The band gap of TiNi2Sn is 0 eV, as it is metallic.

Cesium nickel chloride is a wide-gap material whose band gap is 3.51 eV.

The band gap of InNi3 is 0 eV, as it is metallic.

For TaNi2Al, the band gap is zero.

UGa5Ni is a metal (Eg = 0 eV).

Take the band gap of Ni(CN)2 to be about 2.0 eV.

Ni4Mo has a band gap of 0 eV. It is a metal.

What is the band gap of nickel gallium sulfide? It is 1.5 eV.

Ni3Sn is metallic, so its band gap is 0 eV.

Zirconium nickel stannide (ZrNiSn) (Eg = 0.46 eV) is a narrow-gap material.